Reported measurements

According to lab measurements, V2O3 (R-3c, to a monoclinic metal, at 300 K) has a transition pressure of 32.5 GPa.

According to lab measurements, FeH2SO5 (C2/c, to a triclinic structure) has a transition pressure of 6.15 GPa.

According to lab measurements, P (R-3m, roughly, to the simple cubic structure, at room temperature, by Raman scattering, on a compressed single crystal of black phosphorus) has a transition pressure of 11 GPa.

In the laboratory, AlAsO4 (P3121, roughly, to a crystalline phase with some cations six-coordinated, at room temperature, by x-ray absorption, on a powder) shows a transition pressure of 9 GPa.